Experimental results

InP (F-43m, 77 K): Slope dEg/dy of the band gap of InAs(1-y)P(y) at the InAs end at 77 K, the linear term B of the fit Eg = 0.421 + By + 0.281y^2 eV, with y the P fraction, measured for y from 0 to 0.735. Positive means the gap widens with P and so narrows as As replaces P by measurement -> value 0.714 eV per unit P fraction